{"formula": "KTa0.65Nb0.35O3 (Pm-3m, at 633 nm)", "source": "measured", "refractive index": 2.2688}
{"formula": "NH4H2PO4 (I-42d, at 546 nm, in the basal plane, 293 K)", "source": "measured", "refractive index": 1.5266}
{"formula": "KCdCl3 (Pnma, powder, at 589 nm, least principal value)", "source": "measured", "refractive index": 1.7}
{"formula": "Y3Al5O12 (Ia-3d, at 600 nm)", "source": "measured", "refractive index": 1.8347}
{"formula": "MgF2 (P42/mnm, at 589 nm, in the basal plane)", "source": "measured", "refractive index": 1.378}
{"formula": "Al0.593Ga0.407N (P63mc, film, at 1064 nm, in the basal plane)", "source": "measured", "refractive index": 2.157}
{"formula": "MoO3 (Pnma, at 900 nm, greatest principal value)", "source": "measured", "refractive index": 2.382}
{"formula": "TeO2 (Pbca, at 671 nm, greatest principal value)", "source": "measured", "refractive index": 2.35}
{"formula": "PbCl2 (Pnma, at 589.3 nm, middle principal value)", "source": "measured", "refractive index": 2.22}
{"formula": "S (Fddd, powder, at 589 nm, least principal value)", "source": "measured", "refractive index": 1.957}
{"formula": "TlClO4 (Pnma, powder, at 589 nm, least principal value)", "source": "measured", "refractive index": 1.64}
{"formula": "Al0.657Ga0.343N (P63mc, at 632.8 nm, in the basal plane)", "source": "measured", "refractive index": 2.177}
{"formula": "AlSi2HO6 (P-1, at 589 nm, middle principal value)", "source": "measured", "refractive index": 1.586}
{"formula": "InSb (F-43m, at 10060 nm)", "source": "measured", "refractive index": 3.95}
{"formula": "CuGa0.95In0.05S2 (I-42d, at 886 nm, chalcopyrite, in the basal plane, 300 K)", "source": "measured", "refractive index": 2.579}
{"formula": "Li2B4O7 (I41cd, at 633 nm, along c)", "source": "measured", "refractive index": 1.552}
{"formula": "CaI2O6 (P21/c, at 589 nm, middle principal value)", "source": "measured", "refractive index": 1.84}
{"formula": "CdGeP2 (I-42d, at 900 nm, in the basal plane)", "source": "measured", "refractive index": 3.3958}
{"formula": "AlPO4 (P3221, for light of 2,000 nm polarised in the basal plane, by minimum deviation in a prism, on a single crystal)", "source": "measured", "refractive index": 1.503}
{"formula": "NH4Cl (Pm-3m, at 589 nm)", "source": "measured", "refractive index": 1.639}